For cobalt monoarsenide, the bandgap is zero.

Pb4SCl6 has a bandgap of 2.5 eV.

CsPb2Cl3.57Br1.43 is characterized by a bandgap of 4.1 eV.

The bandgap of CuSe2Cl is 1.45 eV.

Take the bandgap of PbVO3Cl to be 2.25 eV.

Cs4PbCl6 is characterized by a bandgap of 4.37 eV.